CeRh3B2 is a metal, with no band gap.

CePtSi has no band gap: it is a metal.

Ce2Re3Si5 has no band gap: it is a metal.

CeClO's band gap is 3.05 eV.

CeIr3 has no band gap: it is a metal.

CeIr2 is a metallic conductor, and has no band gap.

For CeScO3, $E_g$ = 2.91 eV.

CeZn is a metal ($E_g$ = 0 eV).

$E_g$(Ce2S3) = 2.0 eV.

CeIrIn5 has no band gap: it is a metal.